Experimental results

| compound | unit cell, experimental |
|---|---|
| Zr1.8Nb0.2Al0.5Sn0.5C (P63/mmc) | a = 3.324 Å, c = 14.523 Å |
| Cu0.216Pd0.784 (Fm-3m) | a = 3.839 Å |
| CaB8H4O15 (P21, 120 K) | 10.31 Å³ per atom |
| C10H6BrN3S (P-1, 293 K) | 12.44 Å³ per atom |
| HoVO4 (I41/amd) | a = 7.06 Å, c = 6.25 Å, 12.98 Å³ per atom |
| CoTeMoO6 (P21212, 293 K) | c = 8.84 Å |
| RbTiPO5 (Pna21) | a = 12.995 Å, b = 6.518 Å, c = 10.582 Å, 14.00 Å³ per atom |
| Sb2PbO6 (P-31m) | a = 5.301 Å, c = 5.379 Å, 14.54 Å³ per atom |